Some typical values of the bandgap are 3.3 eV for Ba2CdTeO6, 0.25 eV for SiBiTe3, 1.32 eV for TeI (α) and 0.92 eV for FeTe2.